Cs₆Sn₂Se₄(PSe₅)₂ is characterized by a gap of about 2.09 eV.

For InP, $E_g$ = 1.35 eV.

The gap in Al0.44In0.56P amounts to 2.33 eV.

It takes about 1.55 eV to lift an electron across the gap of CuP₂.

The accepted value for the gap of SrTi(PO₄)₂ is 3.6 eV.

The gap of LaNiPO is 0 eV, as it is metallic.